MnPSe3 has a 2.27 eV gap. The gap of MnAl3 is 0 eV, as it is metallic.